Eu₂ZnGe₂S₆O
Gap: 2.35 eV

TmMo₆S₈
Gap: 0 eV